Table 1. Forbidden gap of some solids
Material	Eg (eV)
Ga0.877In0.123As0.112Sb0.888	0.58
AgHgAsS₃	1.9
B₁₂As₂	3.47
Ba2As1.25Sb0.75S5	1.82
zinc monoarsenide	0.9
CaKFe₄As₄	0